The band gap in rubidium telluride amounts to approximately 3.3 eV. Rb2Au2Cd2S4 and Rb3Ti3P5O20 have band gaps of 2.81 and 3.54 eV, respectively. RbAgSe4 has a 1.58 eV band gap.